Band gap
- Pb9Sb22S42: 1.48 eV
- BaAu2S2: 2.49 eV
- Pb10Ag3Sb11S28: 1.39 eV
- copper cadmium germanium sulfide: 2.05 eV